For Te2V2O9, the bandgap is around 2.0 eV.

MnCdTe2 is a semiconductor with a bandgap of 2.1 eV.

RuSb2Te has a bandgap of 1.2 eV.

Bi1.1Sb0.9Te2S is a narrow-gap material whose bandgap is about 0.36 eV.

$E_g$(Mn(BiTe2)2) = 0.17 eV.

The bandgap of Tl5Te3 is 0 eV, as it is metallic.